Reported measurements

composition & method & unit cell \\
\hline
Sr2GdRuO6 (P21/c, powder, 295 K) & experiment & a = 5.81 Å, b = 5.823 Å \\
La3SbO7 (Cmcm, powder) & experiment & b = 7.64 Å \\